Experimental results

- Al2SiO5 (P-1, 298.15 K): standard entropy (measured) 82.8 J/(mol K)
- BiSeI (Pnma, 298 K): standard entropy (measured) 148.6 J/(mol K)
- CuSbSe2 (Pnma, give or take 2, at 298 K, from electromotive force measurements): standard entropy (measured) 173 J/(mol K)
- Ge4Bi2Te7 (R-3m, polycrystal, 298 K): standard entropy (measured) 654.8 J/(mol K)
- Gd2Sn2O7 (Fd-3m, powder, 298.15 K): standard entropy (measured) 260.1 J/(mol K)
- Fe3C (Pnma, 298.15 K): standard entropy (measured) 104.6 J/(mol K)
- W (Im-3m, 298.15 K): standard entropy (measured) 32.6 J/(mol K)
- LuF3 (Pnma, 298.15 K): standard entropy (measured) 94.84 J/(mol K)
- CaS (Fm-3m, 298.15 K): standard entropy (measured) 56.5 J/(mol K)
- Ni3S2 (R32, 298.15 K): standard entropy (measured) 133.8 J/(mol K)
- Co2Te3O8 (C2/c, powder, 298.15 K): standard entropy (measured) 319.2 J/(mol K)
- Ca2SiO4 (Pnma, 298.15 K): standard entropy (measured) 120.5 J/(mol K)
- USb2 (P4/nmm, 298.15 K): standard entropy (measured) 141.4 J/(mol K)
- ZnO (P63mc, 298.15 K): standard entropy (measured) 43.1 J/(mol K)
- ZnFe2O4 (Fd-3m, powder, 298.15 K): standard entropy (measured) 150.6 J/(mol K)
- Pd (Fm-3m, 298.15 K): standard entropy (measured) 37.6 J/(mol K)